Values from experiment

In the laboratory, ZnS (F-43m, 295 K) shows a Poisson's ratio of 0.32.

In the laboratory, HoPO4 (I41/amd, polycrystal, 98% dense) shows a Poisson's ratio of 0.299.

In the laboratory, ZrB2 (P6/mmm, 300 K) shows a Poisson's ratio of 0.135.

In the laboratory, MnAlCu2 (Fm-3m, 300 K) shows a Poisson's ratio of 0.3.

According to lab measurements, Na (Im-3m) has a Poisson's ratio of 0.361.

In the laboratory, Al1.08Pt2.92 (Pm-3m, 300 K) shows a Poisson's ratio of 0.331.

According to lab measurements, PbIn6Te10 (P3221, ceramic, alpha, trigonal filled beta-Mn type, 298 K) has a Poisson's ratio of 0.215.

According to lab measurements, U3Si2 (P4/mbm, polycrystal, 94% dense, 295 K) has a Poisson's ratio of 0.182.

According to lab measurements, TiC0.91 (Fm-3m) has a Poisson's ratio of 0.17.

According to lab measurements, TiNb4CN4 (Fm-3m) has a Poisson's ratio of 0.24.

In the laboratory, Sm2SrAl2O7 (I4/mmm, polycrystal) shows a Poisson's ratio of 0.223.

According to lab measurements, VSi2 (P6222) has a Poisson's ratio of 0.158.

In the laboratory, ScAl3 (Pm-3m) shows a Poisson's ratio of 0.201.

According to lab measurements, CaO (Fm-3m) has a Poisson's ratio of 0.21.

According to lab measurements, KBr (Fm-3m, 298.15 K) has a Poisson's ratio of 0.283.

According to lab measurements, InCuTe2 (I-42d) has a Poisson's ratio of 0.313.

In the laboratory, ThO2 (Fm-3m, polycrystal, 298 K) shows a Poisson's ratio of 0.297.

According to lab measurements, SnGa6Te10 (P3221, polycrystal, 97% dense, 295 K) has a Poisson's ratio of 0.22.

According to lab measurements, NbSi2 (P6222) has a Poisson's ratio of 0.183.

According to lab measurements, Ca3Al2Si3O12 (Ia-3d, 295 K) has a Poisson's ratio of 0.234.

According to lab measurements, Cr2O3 (R-3c) has a Poisson's ratio of 0.266.

In the laboratory, Cu (Fm-3m, 298 K) shows a Poisson's ratio of 0.35.

In the laboratory, SiO2 (P42/mnm) shows a Poisson's ratio of 0.217.

According to lab measurements, Y2SiO5 (C2/c, polycrystal) has a Poisson's ratio of 0.31.

According to lab measurements, Cd (P63/mmc) has a Poisson's ratio of 0.309.

In the laboratory, Cu (Fm-3m, fcc, 300 K) shows a Poisson's ratio of 0.3437.

According to lab measurements, MoNbV (Im-3m) has a Poisson's ratio of 0.375.

According to lab measurements, Bi (R-3m, polycrystal, 295 K) has a Poisson's ratio of 0.33.

According to lab measurements, ZrCoBi (F-43m, polycrystal, 295 K) has a Poisson's ratio of 0.278.

In the laboratory, MgB2 (P6/mmm, ceramic) shows a Poisson's ratio of 0.183.

In the laboratory, Zn (P63/mmc) shows a Poisson's ratio of 0.242.

According to lab measurements, Mg2SiO4 (Pnma, 296 K) has a Poisson's ratio of 0.242.